BaHf0.64Zr0.36S3's band gap is about 1.96 eV.

ZrNiSn is known to have a band gap of about 0.46 eV.

The band gap in BaZr0.999Bi0.001O3 amounts to around 4.9 eV.

What is the band gap of GeZr3? It has none, as it is a metal.

The band gap of Zr2Ir is 0 eV, as it is metallic.

BaZrN2 has a band gap of approximately 1.97 eV.